| formula | Debye temperature [K], lab-measured |
|---|---|
| Y(CoGe)2 (I4/mmm, calorimetric) | 400 |
| La3Ni2B2N2.9 (I4/mmm, calorimetric) | 329 |
| LaIrSi3 (I4mm, ceramic, BaNiSn3-type tetragonal, calorimetric) | 385 |
| La3Te4 (I-43d, calorimetric) | 205 |